Values from experiment

[lab-measured] RbBr (Fm-3m, 298.15 K): Grüneisen parameter = 1.5